[measured] CaLiPb (P-6m2, 293 K): unit cell = a = 4.933 Å, c = 10.99 Å
[measured] Cu3Sb0.92Al0.08Se4 (I-42m, 97.8% dense): unit cell = a = 5.653 Å, c = 11.251 Å
[measured] Tb3CoGaS7 (P63, powder): unit cell = c = 6.079 Å
[measured] Sn0.99Co0.01O2 (P42/mnm, nanostructure): unit cell = a = 4.736 Å, c = 3.19 Å
[measured] C25H24N3O (P-1, 100 K): unit cell = 9.68 Å³ per atom
[measured] ThB4 (P4/mbm): unit cell = a = 7.256 Å, c = 4.113 Å, 10.83 Å³ per atom
[measured] Yb2NiAl4Ge2 (I4/mmm, polycrystal): unit cell = c = 19.573 Å
[measured] Nb5Ga3 (I4/mcm): unit cell = a = 10.301 Å, c = 5.06 Å
[measured] NaSn2As2 (R-3m): unit cell = a = 4.006 Å, c = 27.581 Å, 25.55 Å³ per atom
[measured] Co2P2O7 (P21/c, powder, monoclinic alpha, P21/c setting): unit cell = a = 8.924 Å, b = 8.366 Å, c = 9.016 Å
[measured] Sb2Te2Se (R-3m): unit cell = a = 4.185 Å, c = 29.924 Å
[measured] CeN (Fm-3m): unit cell = a = 5.011 Å, 15.73 Å³ per atom
[measured] YCrB4 (Pbam, 294 K): unit cell = a = 5.942 Å, b = 11.483 Å, c = 3.464 Å
[measured] Ti2CO (Fm-3m): unit cell = a = 4.299 Å
[measured] SmS (Fm-3m): unit cell = a = 5.7 Å, 23.15 Å³ per atom
[measured] C12H12F12 (P-1, 293 K): unit cell = a = 6.365 Å, b = 6.829 Å, c = 8.949 Å